Measured properties

Researchers measured KNbSi2O7 (P4bm) and found that its unit cell is a = 8.74 Å, c = 8.136 Å, 14.13 Å³ per atom.
Researchers measured Sr0.935Yb0.05Er0.015F2.065 (Fm-3m, doped, fluorite) and found that its unit cell is a = 5.75 Å.
When Tl4SnS4 (P21/c, 293 K) is measured, the unit cell is 28.52 Å³ per atom.
Researchers measured La2MgIrO6 (P21/c, powder, 300 K) and found that its unit cell is a = 5.587 Å, b = 5.624 Å.
When KZn4Sb3O12 (R3, 293 K) is measured, the unit cell is a = 10.867 Å, c = 7.301 Å, 12.44 Å³ per atom.
Researchers measured Ba3In2O5Ag2Se2 (I4/mmm, powder, layered 32522 type) and found that its unit cell is a = 4.259 Å, c = 28.878 Å.
Researchers measured Lu2Fe14B (P42/mnm) and found that its unit cell is a = 8.697 Å, c = 11.85 Å, 13.18 Å³ per atom.
When C14H14Cl2HgN2O (P-1, 293 K) is measured, the unit cell is 11.55 Å³ per atom.
Researchers measured CuAsPtS2 (Cmc21) and found that its unit cell is a = 3.756 Å, b = 15.876 Å, c = 5.852 Å, 17.45 Å³ per atom.
Researchers measured Sc3B2Rh5 (P4/mbm) and found that its unit cell is a = 9.419 Å, c = 3.085 Å, 13.68 Å³ per atom.
Researchers measured Cs2V2P2O11 (P21/c, 293 K) and found that its unit cell is 15.85 Å³ per atom.
Researchers measured Sr3Fe2TeO9 (I4/m, 295 K) and found that its unit cell is a = 5.559 Å, c = 7.885 Å.
When Nb (Im-3m) is measured, the unit cell is a = 3.336 Å, 18.56 Å³ per atom.
When LuVO4 (I41/amd, powder) is measured, the unit cell is a = 7.023 Å, c = 6.231 Å.
Researchers measured ErAl2 (Fd-3m) and found that its unit cell is a = 7.791 Å.
When Yb2O2Se (P-3m1, 100 K) is measured, the unit cell is a = 3.754 Å.
When Ni3(SeO3)3H2O (P-1, powder, triclinic selenite hydrate, 2 K) is measured, the unit cell is a = 7.98 Å, b = 8.115 Å, c = 8.405 Å.
Researchers measured FeTe (P4/nmm, powder, tetragonal PbO-type, 300 K) and found that its unit cell is a = 3.82 Å, c = 6.28 Å.
When Zr5Al2.4Si0.6 (P63/mcm) is measured, the unit cell is a = 8.146 Å, c = 5.671 Å.
When Na3Mn2SbO6 (C2/m, 298 K) is measured, the unit cell is 11.72 Å³ per atom.
When CeNi3 (P63/mmc) is measured, the unit cell is a = 4.98 Å, c = 16.54 Å, 14.80 Å³ per atom.
When YBi2IO4 (P4/mmm) is measured, the unit cell is a = 3.898 Å, c = 9.552 Å.
When Cs3Cu8Se6 (C2/m) is measured, the unit cell is 22.98 Å³ per atom.
Researchers measured URhAl (P-62m) and found that its unit cell is a = 6.965 Å.
Researchers measured La3Ni3Si2 (Pnma, Ce3Rh3Si2 type, orthorhombic, Pnma setting, 300 K) and found that its unit cell is a = 7.501 Å, b = 14.316 Å, c = 6.149 Å.
When AlFeCo2 (Fm-3m, polycrystal) is measured, the unit cell is a = 5.73 Å.
When K4LiIO6 (Pbca) is measured, the unit cell is a = 9.982 Å, b = 11.189 Å, c = 13.122 Å, 15.27 Å³ per atom.
When Fe1.906P0.0566O3 (R-3c) is measured, the unit cell is a = 5.031 Å, c = 13.767 Å.
When LiBiO2 (Ibam) is measured, the unit cell is a = 5.189 Å, b = 17.978 Å, c = 4.978 Å, 14.51 Å³ per atom.
Researchers measured Cu3SbS4 (I-42m) and found that its unit cell is a = 5.391 Å, c = 10.763 Å, 19.55 Å³ per atom.
When Gd5Mg5Al12Fe4Si6 (P4/mmm, 296 K) is measured, the unit cell is a = 11.707 Å, c = 4.087 Å, 17.50 Å³ per atom.
Researchers measured GeV4S8 (F-43m, powder, 300 K) and found that its unit cell is a = 9.667 Å.